Band gap
- CeNi2: 0 eV
- ThNiAsN: 0 eV
- TiNi2Sn: 0 eV
- HoNi0.92Sb: 0.15 eV
- FeNiSb6: 0.16 eV
- YbNi2B2C: 0 eV